What is the band gap of BaPd2As2? It has none, as it is a metal. BaNbO2N exhibits a band gap of about 1.7 eV. The band gap of BaBiSe3 is approximately 0.9 eV. Take the band gap of Ba3In2Cu2Se2O5 to be around 1.32 eV. With a band gap of 2.3 eV, BaY2NiO5 is a semiconductor. The band gap in Ba4SiSb2Se11 amounts to about 1.43 eV.